ZnDy₂S₄ has a gap of 3.1 eV. For K2Mg0.5Zn2.5Se4, the gap is 3.06 eV.